AuGa₂ has a forbidden gap of 0 eV. It is a metal.

For Cu0.11Li0.89GaO2, the forbidden gap is 3.0 eV.